$E_g$(C30H38N2O2S2) = 2.52 eV.

The energy gap of Na2FeH4C5(N2O)3 is 2.45 eV.

For MoC0.5B0.5, the energy gap is zero.

For Ni(CN)2, the energy gap is approximately 2.0 eV.